Measured properties

Er2CoGa8 (P4/mmm, a mean over directions, from the magnetic susceptibility, on a single crystal, for Er) by measurement -> Curie-Weiss temperature -7.13 K
EuRh2Si2 (I4/mmm, along c, from a Curie–Weiss fit to susceptibility, on a single crystal, for Eu) by measurement -> Curie-Weiss temperature 15.3 K
NdTe3 (Cmcm, by a Curie–Weiss fit, on a single crystal) by measurement -> Curie-Weiss temperature -8.26 K
EuMg2Sb2 (P-3m1, from the magnetic susceptibility, on a single crystal) by measurement -> Curie-Weiss temperature 3.9 K
MnPSe3 (R-3, in the basal plane, from susceptibility above 150 K, on a single crystal) by measurement -> Curie-Weiss temperature -203.1 K
Ce2RhIn8 (P4/mmm, along c, fitted above 100 K, from the magnetic susceptibility, on a single crystal) by measurement -> Curie-Weiss temperature -8 K
Ni3Sb4U3 (I-43d, for U) by measurement -> Curie-Weiss temperature -99 K
Mn(IO3)2 (P21, by magnetic susceptibility, on a powder) by measurement -> Curie-Weiss temperature -10.2 K
EuNi2As2 (I4/mmm, in the basal plane, from the magnetic susceptibility, on a single crystal, for Eu) by measurement -> Curie-Weiss temperature -17.7 K
Eu2In (Pnma, from the magnetic susceptibility, on a polycrystal) by measurement -> Curie-Weiss temperature 48 K
Ba2CoO4 (P21/c, roughly, along a, from the magnetic susceptibility, on a single crystal) by measurement -> Curie-Weiss temperature -109 K
GdZnPO (R-3m, give or take 1, from the magnetic susceptibility, on a single crystal) by measurement -> Curie-Weiss temperature -12 K
PuRh2 (Fd-3m, from the magnetic susceptibility) by measurement -> Curie-Weiss temperature -49 K
CuCrO2 (R-3m, for Cr) by measurement -> Curie-Weiss temperature -211 K
CeIn3 (Pm-3m, from the magnetic susceptibility, on a single crystal) by measurement -> Curie-Weiss temperature -56.5 K
Ce2RuZn4 (P4/nmm, from the magnetic susceptibility, on a polycrystal) by measurement -> Curie-Weiss temperature -2.6 K
UBe13 (Fm-3c, fitted above 120 K, from the magnetic susceptibility, on a single crystal) by measurement -> Curie-Weiss temperature -112 K
Li2VSiO5 (P4/nmm, give or take 1, from the magnetic susceptibility) by measurement -> Curie-Weiss temperature -8.2 K
Sr2NiWO6 (I4/m) by measurement -> Curie-Weiss temperature -175 K
EuGa4 (I4/mmm, in the basal plane, by magnetic susceptibility, on a single crystal) by measurement -> Curie-Weiss temperature 2.27 K
EuZn2P2 (P-3m1, along c, from the magnetic susceptibility, on a single crystal) by measurement -> Curie-Weiss temperature 27.9 K
NiC2(SN)2 (C2/m, from the magnetic susceptibility, on a powder) by measurement -> Curie-Weiss temperature 29 K
GdTaO4 (C2/c, fitted from 50 to 300 K, by magnetic susceptibility, on a polycrystal) by measurement -> Curie-Weiss temperature -2.77 K
Dy2CoGa8 (P4/mmm, a mean over directions, from the magnetic susceptibility, on a single crystal, for Dy) by measurement -> Curie-Weiss temperature -32 K